Measured properties

Sr2NI (R-3m, powder) | measured | unit cell c = 23.114 Å
ThTi2O6 (C2/m) | measured | unit cell 12.86 Å³ per atom